compound	unit cell (lab-measured)
NbAlNi2 (Fm-3m)	a = 5.969 Å
MnCaTa2O7 (Pmn21, powder, n=2 Ruddlesden-Popper-type layered perovskite, polar orthorhombic, P21nm setting, 300 K)	a = 5.516 Å, b = 5.517 Å, c = 19.03 Å
BiB3O6 (C2)	11.13 Å³ per atom
Er2Ni2Sn (P4/mbm)	a = 7.272 Å